Cu₃AsS₃
Band gap: 1.0 eV

K₃Ta₂AsS₁₁
Band gap: 2.21 eV

CaAs₃
Band gap: 0.17 eV

zinc arsenide (Zn₃As₂)
Band gap: 0.93 eV

BaPd₂As₂
Band gap: 0 eV

Cu₃AsSe₄ (I-42m)
Band gap: 0.88 eV